YN is a semiconductor whose band gap is 1.5 eV. Y2SiO5 (E_g = 6.69 eV) is an insulator. For YCu2, the band gap is zero. What is the band gap of YZnAsO? It is 1.9 eV.